For plumbous iodide (PbI2), E_g = 2.32 eV. CsPbBr2.1Cl0.9 is known to have a forbidden gap of about 2.47 eV.